The conduction band of SrEr2S4 lies 3.54 eV above its valence band. RbEr2AsS7's bandgap is around 2.42 eV. For Er3GaS6, the bandgap is about 3.08 eV. Take the bandgap of Er2S3 to be 2.58 eV. Er is a metallic conductor, and has no bandgap. Another example is CsCdDySe3, with a bandgap of around 2.57 eV.